Bandgap
- RbEr₂AsS₇: 2.42 eV
- mercury thiochromite: 1.4 eV